The bandgap is 1.7 eV for BaNbO2N, 6.2 eV for Al23O27N5, 2.3 eV for NaFe(WO4)2, 3.14 eV for Sr3Sc2Cu2S2O5, 4.88 eV for Li2Cd3(SeO3)4, 2.7 eV for Sr2CaMoO6, 5.49 eV for Y3GaO6, 3.72 eV for Ag2SeO3, 2.36 eV for Sr2CrNbO6 and 4.43 eV for BiB2O4F.